Pb0.6Ge0.4Se is a narrow-gap material with a gap of around 0.4 eV.

Zn₂GeO₄ (E_g = 4.68 eV) is a wide-gap material.

Pb0.88Ge0.12Se possesses a gap of approximately 0.28 eV.

Tm(FeGe)₂ is a metal (E_g = 0 eV).

GeSe (E_g = 1.16 eV) is a semiconductor.

Mo₅Ge₃ is a metal, with no gap.

CeTiGe is a metal, with no gap.

For SrPdGe₃, the gap is zero.

Ga₂GeSnSe₆ is a semiconductor with a gap of approximately 1.98 eV.

Mn₅Ge₃ has a gap of 0 eV. It is a metal.